Experiment gives BaFMgAs (P4/nmm, powder, LaOAgS-type (1111) tetragonal, 293 K) a unit cell of a = 4.386 Å, c = 9.592 Å.

Experiments find that RbO2 (I4/mmm) has a unit cell of a = 4.252 Å, c = 7.044 Å, 21.23 Å³ per atom.

Experiment gives BaEuTi2O6 (Amm2, 100 K) a unit cell of a = 3.956 Å, b = 5.607 Å, c = 5.6 Å.

Experiments find that Ba0.8La0.2FeO2.80 (Pm-3m) has a unit cell of a = 3.985 Å.

Experiment gives Ca2CdAs2 (Cm, 296 K) a unit cell of 25.00 Å³ per atom.

Experiment gives C5H4NO (Pc, 296 K) a unit cell of 9.66 Å³ per atom.

Experiment gives EuZn2P2 (P-3m1, 293 K) a unit cell of a = 4.086 Å, c = 7.006 Å.

Experiments find that Bi0.25Sb1.75S3 (Pnma) has a unit cell of a = 11.27 Å, b = 3.86 Å, c = 11.22 Å.

Experiments find that Na2NiScF7 (Imma, powder) has a unit cell of a = 7.312 Å, b = 10.328 Å, c = 7.478 Å.

Experiments find that PrZr2F11 (Ibam, 293 K) has a unit cell of a = 7.716 Å, b = 10.006 Å, c = 10.897 Å, 15.02 Å³ per atom.

Experiments find that SmMgTl (P-62m) has a unit cell of a = 7.603 Å, c = 4.659 Å, 25.92 Å³ per atom.

Experiments find that Na3BS3 (C2/c) has a unit cell of a = 11.853 Å, b = 6.664 Å, c = 8.406 Å.

Experiment gives SmPtMg (P-62m) a unit cell of a = 7.439 Å, c = 4.098 Å.

Experiment gives C11H9Cl2O2 (C2/m, 100 K) a unit cell of 10.70 Å³ per atom.

Experiments find that MgNi3C (Pm-3m, powder) has a unit cell of a = 3.81 Å.

Experiments find that BaP2Ir2 (I4/mmm) has a unit cell of a = 3.946 Å, c = 12.572 Å, 19.58 Å³ per atom.